H10C4NClO2 (P21/c, 150 K) by measurement -> unit cell 9.5 Å³ per atom
PrRu4As12 (Im-3) by measurement -> unit cell a = 8.5 Å
NaBSi3O8 (P-1, triclinic feldspar, B ordered in T1o, C-1 setting, 300 K) by measurement -> unit cell a = 7.84 Å, b = 12.37 Å, c = 6.81 Å
Y0.5Er0.5Fe2 (Fd-3m, C15 cubic Laves phase, 300 K) by measurement -> unit cell a = 7.32 Å
BaZnCl4 (Pbcn) by measurement -> unit cell a = 6.49 Å, b = 15.37 Å, c = 6.82 Å, 28.4 Å³ per atom
Nb0.2Ti0.8S2 (P-3m1) by measurement -> unit cell a = 3.4 Å, c = 5.73 Å
YCuW2O8 (P1) by measurement -> unit cell 12.6 Å³ per atom
C2H4ON (Ama2, 298 K) by measurement -> unit cell a = 12.11 Å, b = 13.55 Å, c = 5.21 Å, 8.9 Å³ per atom
CeVO3 (Pnma) by measurement -> unit cell a = 5.54 Å, b = 7.79 Å, c = 5.5 Å, 11.9 Å³ per atom
Rb6(PS5)(P2S10) (P21/c) by measurement -> unit cell a = 17.01 Å, b = 6.91 Å, c = 23.18 Å
CuNb3O8 (P21/c, powder) by measurement -> unit cell a = 7.54 Å
LaNi2As2 (P4/nmm, tetragonal CaBe2Ge2-type) by measurement -> unit cell c = 9.47 Å
SbO2 (C2/c) by measurement -> unit cell 12.7 Å³ per atom
PH13C5O3 (P21/c, 100 K) by measurement -> unit cell 9.0 Å³ per atom
TiClO (Pmmn) by measurement -> unit cell b = 3.79 Å
In1.873Cu0.127O3 (R-3c, nanostructure) by measurement -> unit cell a = 5.49 Å, c = 14.5 Å
NdSi2Rh2 (I4/mmm) by measurement -> unit cell a = 4.06 Å, c = 10 Å, 16.5 Å³ per atom
BaFeSi4O10 (P21212) by measurement -> unit cell a = 7.35 Å, b = 7.51 Å, c = 7.89 Å, 13.6 Å³ per atom
W3CoB3 (Cmcm) by measurement -> unit cell a = 3.17 Å, b = 8.42 Å, c = 10.73 Å
C6H14N4O6 (P21/c, 200 K) by measurement -> unit cell a = 5.11 Å, b = 10.54 Å, c = 10.22 Å
Y2WO6 (P212121) by measurement -> unit cell a = 5.23 Å, b = 8.59 Å, c = 20.84 Å, 13.0 Å³ per atom
Gd2Al6Si4Au (R-3m, 293 K) by measurement -> unit cell a = 4.17 Å, c = 50.59 Å, 19.6 Å³ per atom
Li3Ni2SbO6 (C2/m, powder) by measurement -> unit cell a = 5.18 Å, b = 8.97 Å, c = 5.16 Å
SmPtSn (P-62m, powder) by measurement -> unit cell a = 7.5 Å, c = 4.08 Å
NaLa6OsI12 (R-3) by measurement -> unit cell a = 16.16 Å, c = 11.16 Å, 42.1 Å³ per atom
YNi0.57Sb2 (P4/nmm) by measurement -> unit cell a = 4.29 Å, c = 9.3 Å
Sm1.96Bi0.04Ir2O7 (Fd-3m) by measurement -> unit cell a = 10.31 Å
GdAgGa (Imma) by measurement -> unit cell a = 4.57 Å, b = 7.15 Å, c = 7.82 Å
Ca3Al2Si3O12 (Ia-3d, 298 K) by measurement -> unit cell a = 11.85 Å, 10.4 Å³ per atom
Nb2Te3O11 (P21212) by measurement -> unit cell a = 7.7 Å, b = 15.7 Å, c = 3.98 Å, 15.0 Å³ per atom
La0.67Sr0.33MnO3 (R-3c, rhombohedral perovskite, hexagonal setting, 100 K) by measurement -> unit cell a = 5.5 Å, c = 13.37 Å
BaH9IO5 (P-1, 203 K) by measurement -> unit cell 12.2 Å³ per atom